Measured properties

compound, source, unit cell
CsZnVF6 (Fd-3m), experimental, a = 10.43 Å
"C12H16CoN2O8 (P-1, 293 K)", experimental, 9.08 Å³ per atom
ZrRu (Pm-3m), experimental, a = 3.253 Å
FeSb6Pb4S14 (P21/c), experimental, 24.14 Å³ per atom
KNO3 (Pnma), experimental, a = 6.431 Å
LiBr0.3I0.7 (P63mc), experimental, "a = 4.455 Å, c = 7.191 Å"
Mn3IrSi (P213), experimental, a = 6.5 Å
NbCl4 (C2/m), experimental, c = 8.14 Å
Re3As7 (Im-3m), experimental, "a = 8.716 Å, 16.55 Å³ per atom"
"MoTe2 (Pmn21, orthorhombic Td, Pmn2_1 setting, 115 K)", experimental, "a = 3.463 Å, b = 6.326 Å, c = 13.878 Å"
"YMn6Sn6 (P6/mmm, HfFe6Ge6-type hexagonal, 300 K)", experimental, "a = 5.54 Å, c = 9.02 Å"
"BaMgF4 (Cmc21, 100 K)", experimental, "a = 4.119 Å, b = 14.476 Å, c = 5.813 Å, 14.44 Å³ per atom"
"WTe2 (Pmn21, orthorhombic Td)", experimental, "a = 3.496 Å, b = 6.282 Å, c = 14.073 Å"
"NaCoO2 (R-3m, O3 three-layer trigonal, hexagonal setting)", experimental, "a = 2.889 Å, c = 15.609 Å"
"C8H9ClO3S (P-1, 293 K)", experimental, 10.36 Å³ per atom
LuNi2Sn (Fm-3m), experimental, "a = 6.345 Å, 15.97 Å³ per atom"